Be2SiO4 has a bandgap of about 8.5 eV.

LaBe13 has a bandgap of 0 eV. It is a metal.

BeSe's bandgap is about 4.2 eV.

Cd0.97Be0.03Te's bandgap is 1.61 eV.

The valence and conduction bands of BeTe are separated by about 2.8 eV.

For BaSiN2, E_g = 4.1 eV.